The band gap in Cu3YSe3 amounts to approximately 0.88 eV.

What is the band gap of Cu2.07Zn1.06Ge0.86Si0.10Se4? It is around 1.36 eV.

For Sr2GaO3CuS, the band gap is 2.43 eV.

CsCu5Se3 is characterized by a band gap of 1.4 eV.

EuErCuSe3 is a semiconductor. Its band gap is around 1.79 eV.

Cu3Sn is a metal (Eg = 0 eV).